With a gap of around 2.1 eV, Cu₂WS₄ is a semiconductor. The conduction band of GaCuO₂ (Pna21) lies about 1.47 eV above its valence band.